Measured properties

formula & method & value [muB per Ce] \\
\hline
CeIn5Rh (P4/mmm): Approximate sample-averaged Ce moment of the incommensurate (1/2, 1/2, 0.298) antiferromagnetic component, one of two coexisting orders, with 30% of Rh replaced by Co & experiment & 0.4 \\